Re6Se8Cl2
Gap: 1.58 eV

GaSe0.32Te0.68
Gap: 1.77 eV

LiAsSe2
Gap: 1.06 eV

GeS0.79Se0.21
Gap: 1.49 eV